Band gap
- SmZnAsO: 1.9 eV
- K3Sm(AsS4)2: 2.2 eV